Table 4. Band gap of some solids
Material	$E_g$ (eV)
CsYSiS4	3.8
Cs2InAgBr6	2.36